Laboratory data

As measured, V3Si (Pm-3n) is found to have a plasma energy of 3.4 eV.

As measured, MnAs (P63/mmc, polycrystal) is found to have a plasma energy of 3.03 eV.

As measured, TaS2 (P63/mmc, roughly, in the basal plane, from the integrated optical conductivity, on a single crystal) is found to have a plasma energy of 2.98 eV.

CeAlSi (I41md, 295 K) was studied experimentally, and its plasma energy equals 0.93 eV.

Tl(NiSe)2 (I4/mmm, in the basal plane, 300 K) was studied experimentally, and its plasma energy equals 4.51 eV.

As measured, Ca(NiAs)2 (I4/mmm, in the basal plane, 300 K) is found to have a plasma energy of 4.34 eV.

As measured, Pb (Fm-3m) is found to have a plasma energy of 7.36 eV.

NiSi (Pnma) was studied experimentally, and its plasma energy equals 3.8 eV.

As measured, TiN (Fm-3m, film, 295 K) is found to have a plasma energy of 7.07 eV.

Ti0.32Sc0.68N (Fm-3m, film) was studied experimentally, and its plasma energy equals 4.79 eV.

As measured, PdCoO2 (R-3m, along c, 295 K) is found to have a plasma energy of 0.285 eV.

As measured, BaFe2As2 (I4/mmm, in the basal plane, at 300 K, from a Drude-Lorentz fit of reflectivity, on a single crystal) is found to have a plasma energy of 1.58 eV.